bismuth sulfide chloride (BiSCl)
Forbidden gap: 1.89 eV

TbV2BiO8
Forbidden gap: 2.62 eV

bismuth monobromide
Forbidden gap: 0.22 eV

Cs3Sb0.48Bi1.52Cl9
Forbidden gap: 2.88 eV

GdFe2BiO6
Forbidden gap: 1.8 eV

BiOBr0.125I0.875
Forbidden gap: 1.75 eV

bismuth orthogermanate
Forbidden gap: 4.1 eV

bismuth pyrotitanate (Bi2Ti2O7)
Forbidden gap: 3.0 eV

BiCuSeO
Forbidden gap: 0.8 eV

AgBi
Forbidden gap: 0 eV